For Li4GeS4, E_g = 4.13 eV. Fe2GeS4 is a semiconductor. Its forbidden gap is 1.36 eV. The valence and conduction bands of GeS0.15Se0.85 are separated by around 1.21 eV. For LaCrGe3, the forbidden gap is zero. It takes 0.28 eV to lift an electron across the forbidden gap of Pb0.88Ge0.12Se. Na2ZnGe2Se6 possesses a forbidden gap of approximately 2.36 eV.